| Material | E_g (eV) |
|---|---|
| InCuSnS₄ | 1.52 |
| In₂Se₃ (R3m) | 1.35 |
| UIn₃ | 0 |
| InN | 0.7 |
| In0.75Tl0.25 | 0 |
| Ag₂In₂SiSe₆ | 1.68 |
| InSb₂Se₄Br | 1.35 |
| Nb₂InC | 0 |
| GaInO₃ | 3.3 |
| InTl | 0 |